Table 5. Bandgap of some solids
Material	$E_g$ (eV)
CuInS0.8Se1.2	1.09
NaInSnS4	2.4
BaAl2S4	4.1
BaSF	2.7
AgHgPS4	2.63
BaCu3GaS4	2.2
CuSCN	3.5
Ti3S	0
Cu2CdGeS2.4Se1.6	1.75
In2S3	2.0